Table 5. Energy gap of some solids
Material	$E_g$ (eV)
Cs₂Ag₂SnS₄	2.72
SnSe₂	1.0
Sr₅Nb₄O₁₅	4.04
KSrPS₄	3.92
SrO	5.8
Sr₂Sb₂Se₃O₂	1.72
SrOs₄As₁₂	0
Sr₂CrNbO₆	2.36
KSr₄B₃O₉	3.91
Na₂SrGeS₄	3.8